| Compound | Band gap (eV) |
|---|---|
| OsAsS | 1.3 |
| NaOsO3 | 0.1 |
| OsSi2 | 1.4 |
| OsBe2 | 0 |
| LaOs2 | 0 |
| KBiP2S6 | 2.3 |
| LiEuPSe4 | 2.0 |
| Ag6Ge10P12 | 0.76 |
| UFe4P12 | 0.05 |
| Li3PO4 | 8.0 |